The band gap in NaTaO3 amounts to 4.0 eV.

ZnTa2O6 is a wide-gap material. Its band gap is 4.36 eV.

The band gap of Ta3Ir is 0 eV, as it is metallic.

K3Ta3B2O12 has a 4.0 eV band gap.

What is the band gap of Ta3Au? It has none, as it is a metal.

The band gap of LiNb0.3Ta0.7O3 is approximately 4.09 eV.

For TaSi2, the band gap is zero.

Ga2SnTa5 is metallic, so its band gap is 0 eV.

GaTaO4 is characterized by a band gap of 4.61 eV.

Hg2Ta2O7 is known to have a band gap of 1.8 eV.